- TbMnO3 (Pnma): elastic constant C55 (lab-measured) 57 GPa